The forbidden gap of LaRh3Si2 is 0 eV, as it is metallic. Titanium monosilicide (TiSi) is a metal, with no forbidden gap. SiZr3 is a metal, with no forbidden gap. Another example is Mn0.47Zn0.53SiN2, with a forbidden gap of approximately 3.8 eV. Dicalcium silicide (Ca2Si) is a semiconductor with a forbidden gap of 0.9 eV. SiSbTe3 is a semiconductor whose forbidden gap is 0.6 eV.